K2Sn2S8 (E_g = 2.16 eV) is a semiconductor.

How wide is the forbidden gap in CuBiSCl2? It's 1.44 eV.

RbBiS2 is a semiconductor. Its forbidden gap is 1.36 eV.

CuLaPbS3 is known to have a forbidden gap of 1.5 eV.

Another example is ytterbium monosulfide, with a forbidden gap of about 1.0 eV.

The conduction band of Li2SrSnS4 lies 3.1 eV above its valence band.

The forbidden gap in SrCuSF amounts to 3.1 eV.

Dialuminum trisulfide possesses a forbidden gap of about 4.1 eV.

Yttrium monosulfide has no forbidden gap: it is a metal.

The forbidden gap of cerium monosulfide is 0 eV, as it is metallic.